Measurements on C5N4 (R3c) yield a bulk modulus of 4.4 GPa.